Laboratory data

[measured] Ni (Fm-3m, polycrystal): Ru-Ni nearest-neighbour distance around substitutional Ru in fcc Ni with 5 at.% Ru (uncertainty 0.004 A; longer than the Ni-Ni distance of pure Ni): value = 2.51 A
[measured] Ba2IrO4 (I4/mmm, film, 16 nm): Lattice constant c of a coherent (001) epitaxial film under a biaxial, not uniaxial, in-plane strain of -0.2% (compression along both [100] and [010], to a = 4.021 Å), against c = 13.333 Å and a = 4.030 Å in the unstrained bulk: value = 13.34 A
[measured] Sm2MnNiO6 (P21/c, film): Out-of-plane lattice constant (long axis c of the P21/n cell) of a film with 19% Ni/Mn antisite disorder (Ni and Mn swapped, by EXAFS); unchanged within the 0.003 A error from 7.608 A at 5%: value = 7.609 A
[measured] K2SnCl6 (Fm-3m, powder): In-plane lattice constant a of tetragonal P4/mnc K2SnCl6 (corresponds to cubic a divided by sqrt 2): value = 7.06 A
[measured] CoSi (P213): Nearest-neighbour Co-Si bond length at room temperature with 15% of the Si in CoSi replaced by Ge; absolute length, +/-0.01 A, up from 2.33 A in pure CoSi: value = 2.36 A
[measured] Na2Mg(CO3)2 (R-3): Mg-O bond length under 5.95 GPa of hydrostatic pressure at room temperature, down from 2.077 A at zero pressure: value = 2.032 A
[measured] AlGaAs2 (F-43m): Upper limit on the size of the change in Se nearest-neighbour bond length between the deep (DX) and the shallow donor state in Se-doped Al0.38Ga0.62As; no significant change was detected: value = 0.04 A
[measured] Se (P3121, powder): Se-Se distance between adjacent chains in crystalline selenium containing 3.2 at.% sulfur (SSe30); the absolute distance, not a change from pure Se: value = 3.47 A
[measured] Sr3Ti2O7 (I4/mmm, film, 50 nm): Out-of-plane lattice constant c (absolute value, +/-0.02 A) of a 50 nm (001) Sr3Ti2O7 film grown epitaxially on (001) LSAT, which is compressive in plane (nominal misfit about -0.8%, estimated from the usual lattice constants; the film's in-plane constant is not reported): value = 20.41 A
[measured] BaYCo2O5 (P4/mmm, powder, 300 K): Lattice constant c at 300 K in the G-type antiferromagnetic state, against 7.4994 Å in the tetragonal paramagnet at 400 K; the decrease includes ordinary thermal contraction over 100 K: value = 7.4808 A
[measured] SbO2 (C2/c, powder, 296 K): Lattice constant b of beta-Sb2O4 (C2/c) under 9.2 GPa of quasi-hydrostatic (not uniaxial) compression, down from 4.8465 A at zero pressure: value = 4.7567 A
[measured] CoSi (P213): Nearest-neighbour Co-Ge bond length at Ge substituting for Si in CoSi0.90Ge0.10 (Co-Si is 2.33 A in undoped CoSi): value = 2.39 A